MnAs has no band gap: it is a metal. As0.19P0.81 exhibits a band gap of 0.2 eV. As2Se3 possesses a band gap of 2.1 eV. The conduction band of NaAsS2 lies approximately 2.23 eV above its valence band. GeAs2 is a semiconductor whose band gap is about 1.06 eV. Ba2As1.25Bi0.75Se5 has a 1.37 eV band gap.